With a forbidden gap of approximately 2.1 eV, ferric iodate is a semiconductor. The forbidden gap of La2C2I2 is 0 eV, as it is metallic. Elemental iodine (Eg = 1.3 eV) is a semiconductor. The forbidden gap in Ge38Sb8I8 amounts to 1.16 eV. Bi4Br3IO4 has a forbidden gap of around 2.02 eV. Mercury(I) iodide is known to have a forbidden gap of approximately 2.37 eV.